{"formula": "Si (Fd-3m, to the β-tin and Imma phases together, at room temperature, by x-ray diffraction in helium, on a small grain)", "source": "lab-measured", "transition pressure [GPa]": 13.1}
{"formula": "Bi2Se3 (R-3m, roughly, to a sevenfold-coordinated monoclinic C2/m phase, at room temperature, by x-ray diffraction)", "source": "lab-measured", "transition pressure [GPa]": 9.5}
{"formula": "InAs (F-43m, to the rock-salt type)", "source": "lab-measured", "transition pressure [GPa]": 7}
{"formula": "CrOCl (Pmmn, to an incommensurately modulated phase, by Raman scattering and x-ray diffraction, on a single crystal)", "source": "lab-measured", "transition pressure [GPa]": 15.9}
{"formula": "Fe2O3 (R-3c, to a distorted perovskite, at room temperature, by x-ray diffraction, on a single crystal)", "source": "lab-measured", "transition pressure [GPa]": 54}
{"formula": "Ag3Co(CN)6 (P-31m, to a monoclinic structure, at 300 K, by high-pressure diffraction)", "source": "lab-measured", "transition pressure [GPa]": 0.19}
{"formula": "Cs4PbCl6 (R-3c, roughly, to an orthorhombic Cmce phase, at room temperature, by x-ray diffraction, on a single crystal)", "source": "lab-measured", "transition pressure [GPa]": 3.4}
{"formula": "VSe2 (P-3m1, to a monoclinic phase, at room temperature, by x-ray diffraction, on a powder)", "source": "lab-measured", "transition pressure [GPa]": 15.5}
{"formula": "Ge (Fd-3m, roughly, to the β-tin structure, at room temperature, from the thermoelectric power, on a single crystal)", "source": "lab-measured", "transition pressure [GPa]": 10}
{"formula": "EuO (Fm-3m, roughly, to the CsCl type, complete by 59 GPa, by x-ray diffraction, on a polycrystal)", "source": "lab-measured", "transition pressure [GPa]": 44}
{"formula": "Cs4PbBr6 (R-3c)", "source": "lab-measured", "transition pressure [GPa]": 3}
{"formula": "YAsO4 (I41/amd, to the scheelite type, at room temperature, by x-ray diffraction under pressure, on a powder of a natural crystal)", "source": "lab-measured", "transition pressure [GPa]": 8}